formula, source, magnetic order
"LaFe12B6 (R-3m, in an amplitude-modulated pattern, by neutron diffraction, at low temperature)", measured, antiferromagnetic
"Mn2FeSbO6 (P21/c, in an incommensurate elliptical spiral, by neutron diffraction, at low temperature)", measured, antiferromagnetic